| Crystal | Band-gap energy (eV) |
|---|---|
| Li3TaO4 | 4.65 |
| LiBiO3 | 1.63 |
| LiNb0.94Ta0.06O3 | 3.87 |
| LiBa2InS4 | 3.05 |